Table 6. Energy gap of some solids
Material	$E_g$ (eV)
Ag₈SnSe₆	0.82
cesium hexachlorostannate(IV)	3.9